Some typical values of the band gap are 4.39 eV for CuAlBr2Cl2, 2.8 eV for CsSnCl3, 0.39 eV for Gd2CCl2 and 8.5 eV for CsMgCl3.